Laboratory data

compound & method & band gap [eV] \\
\hline
BiMnVO5 (P-1, powder, diffuse reflectance) & experiment & 1.8 \\